Measured properties

compound	unit cell (measured)
LaCo5 (P6/mmm)	a = 5.12 Å, c = 3.98 Å
LaRu2Si2 (I4/mmm)	a = 4.22 Å, c = 9.951 Å
C9H9Cl2NO (P-1, 293 K)	12.08 Å³ per atom
MgTiN2 (Fm-3m)	a = 4.273 Å
MgAl2O4 (Fd-3m, powder)	a = 8.071 Å
UCuPO (P4/nmm, 153 K)	c = 8.225 Å
Na4SnS4 (P-421c, 296 K)	a = 7.842 Å
SrTaO2N (I4/mcm)	a = 5.694 Å, c = 8.066 Å
CsClO3 (R3m, 298 K)	a = 6.424 Å, c = 8.254 Å, 19.67 Å³ per atom
Tl4SnS3 (P4/ncc)	a = 8.305 Å, c = 12.647 Å, 27.26 Å³ per atom
BaGaGe (P6/mmm, 274 K)	a = 4.325 Å, c = 5.108 Å
Al2Si2H4O9 (Cc)	9.67 Å³ per atom